Measured properties

In the laboratory, NaUO3 (Pnma, roughly, at a low temperature, by neutron diffraction, on a powder, for U) shows an ordered moment of 0.2 μB.

According to lab measurements, CeRu2Ge2 (I4/mmm, at 1.5 K, by neutron diffraction, on a polycrystal, for Ce) has an ordered moment of 2 μB.

In the laboratory, TlCrO3 (Pnma, powder, for Cr, 1.5 K) shows an ordered moment of 2.5 μB.

According to lab measurements, Dy2Ni3Si5 (Ibam, polycrystal, for Dy, 2 K) has an ordered moment of 7.6 μB.